The forbidden gap is 2.9 eV for Zn₂In₂O₅, 3.5 eV for potassium calcium niobate, 4.6 eV for strontium pyrotantalate (Sr₂Ta₂O₇), 6.18 eV for CH₄N₂O, 3.57 eV for Na₆Si₃S₈O, 0.5 eV for Pr₃IrO₇, 3.3 eV for Ba₂ZrTiO₆, 2.6 eV for CsAu(IO₃)₄, 3.9 eV for Ba₅Ta₄O₁₅ and 1.7 eV for plumbic oxide (PbO₂).